Cu3LuS3 is a semiconductor. Its forbidden gap is 1.5 eV.

What is the forbidden gap of Lu2CoGa8? It has none, as it is a metal.